compound & method & value [°C] \\
\hline
NaS (P-62m): Temperature of the structural transition of NaS at ambient pressure: the P-62m form (α-Na2S2) is stable below it, and the P63/mmc form (β-Na2S2, Li2O2 type) is the higher-temperature form & experiment & 170 \\